[experimental] Hg2As3Br (C2/c): unit cell = a = 8.091 Å, b = 9.3 Å, c = 8.108 Å
[experimental] Dy9Sb5O5 (P4/n, 296 K): unit cell = a = 9.839 Å, c = 8.799 Å, 22.41 Å³ per atom
[experimental] TiVNbH6 (Fm-3m, fcc dihydride, CaF2-type): unit cell = a = 4.439 Å
[experimental] BaCdGe (P63/mmc): unit cell = a = 4.701 Å, c = 9.402 Å, 29.99 Å³ per atom
[experimental] CoH18OsC6S6N12 (R-3): unit cell = a = 12.368 Å, c = 11.83 Å, 11.87 Å³ per atom
[experimental] PH9AuC3I3 (P21/c, 143 K): unit cell = 16.44 Å³ per atom
[experimental] CuC2S2O6F6 (P-1): unit cell = 13.02 Å³ per atom
[experimental] Sr(GaH)2 (P-3m1): unit cell = a = 4.393 Å, c = 4.699 Å
[experimental] Rb2AgSbS4 (P21/c): unit cell = 28.87 Å³ per atom
[experimental] PH7N2O4 (P212121): unit cell = a = 5.674 Å, b = 7.819 Å, c = 10.634 Å, 8.42 Å³ per atom
[experimental] RbNa2BO3 (Pmmn): unit cell = a = 5.68 Å, b = 6.133 Å, c = 5.549 Å, 13.81 Å³ per atom
[experimental] C7H11N3O3 (P-1, 293 K): unit cell = 9.30 Å³ per atom
[experimental] Ag2Mo2O7 (P-1): unit cell = 13.36 Å³ per atom
[experimental] MgPd1.25Sb (F-43m): unit cell = a = 6.335 Å
[experimental] Mg2SiO4 (Pnma, 77 K): unit cell = a = 10.18 Å, b = 5.976 Å, c = 4.746 Å, 10.31 Å³ per atom
[experimental] Cs2Mo5O16 (C2/c, powder, monoclinic, 295 K): unit cell = a = 21.444 Å, b = 5.56 Å, c = 14.339 Å
[experimental] CdInBr3 (Pnma): unit cell = c = 15.455 Å
[experimental] Y2Cu2O5 (Pna21): unit cell = a = 10.796 Å, b = 3.494 Å, c = 12.455 Å, 13.05 Å³ per atom
[experimental] TmPS4 (I41/acd, 298 K): unit cell = a = 10.598 Å, c = 18.877 Å
[experimental] Tb4RhIn (F-43m): unit cell = a = 13.603 Å
[experimental] BaV3O8 (P21/m, powder, monoclinic): unit cell = a = 7.432 Å, b = 5.549 Å, c = 8.2 Å
[experimental] C6H14N20O6 (P21/c, 173 K): unit cell = a = 6.266 Å, b = 8.253 Å, c = 17.262 Å
[experimental] BiPd (Cmc21): unit cell = a = 8.707 Å, b = 7.203 Å, c = 10.662 Å, 20.90 Å³ per atom
[experimental] Yb6N8O49 (P-1, 298 K): unit cell = 15.39 Å³ per atom